| Crystal | Band gap (eV) |
|---|---|
| copper cadmium tin selenide (Cu2CdSnSe4) | 0.94 |
| CdAlInS4 | 3.2 |
| cadmium tellurite (CdTeO3) | 3.9 |
| Hg0.316Cd0.684Se | 1.03 |
| ZnCd3O4 | 2.8 |
| cadmium phosphide (Cd3P2) | 0.55 |